Hg3AsSe4I ($E_g$ = 2.13 eV) is a semiconductor. The band gap of Cu2CdGeS2.4Se1.6 is 1.75 eV. It takes approximately 2.5 eV to lift an electron across the band gap of germanium diselenide (GeSe2). What is the band gap of SnS0.3Se0.7? It is around 0.91 eV. Another example is BaZn(SeO3)2, with a band gap of approximately 3.8 eV. What is the band gap of Tl4GeSe4? It is 1.6 eV.